The band gap of elemental iodine (I) (1.3 eV) is narrower than that of C₈H₂₂N₂OBi₂I₈ (1.91 eV). What is the band gap of Cs2SnI5.28Cl0.72? It is about 1.38 eV. TlPb₂Br₃I₂ has a wider band gap (2.53 eV) than Cs₂Sn₂IBr₅ (1.71 eV). BaBrI exhibits a band gap of about 5.58 eV.